Table 8. Gap of some solids
Material	E_g (eV)
SrNb2V2O11	2.01
NdVO4 (zircon)	3.72
barium divanadate (Ba2V2O7)	3.09
tetravanadium heptoxide	0.15
vanadium dodecaberyllide (VBe12)	0
V3B2	0
RhV3	0
RbWTaO6	3.8
lithium ditungstate (Li2W2O7)	4.03
As3W2	0